formula	elastic constant C23 (lab-measured) [GPa]
Ga2O3 (C2/m)	76.8
Ga2O3 (C2/m)	70.9
Fe2SiO4 (Pnma)	98.7
SrSO4 (Pnma, 100 K)	40
CH4N2S (Pnma, 293 K)	4.43
Mg2SiO4 (Imma)	105